composition, source, band gap [eV]
"GaSeSi0.005 (R3m, nanostructure, 8 layers, deep-level optical spectroscopy and steady-state photocapacitance, 20 K)", measured, 2.2
CdSb (Pbca), measured, 0.5
"Al0.28In1.72Se3 (P61, optical absorption edge)", measured, 2.0
"Cu1.96Zn0.99Ge0.28Si0.74Se4 (Pmn21, diffuse reflectance, 295 K)", measured, 1.9
"Cu2O (Pn-3m, film, optical reflectance)", measured, 2.2
"ZnIn2S4 (P63mc, nanostructure, hexagonal layered, UV-vis diffuse reflectance)", measured, 2.3
"WO3 (P21/c, nanostructure, monoclinic, UV-Vis diffuse reflectance)", measured, 2.6
CuInTe2 (I-42d), measured, 1.0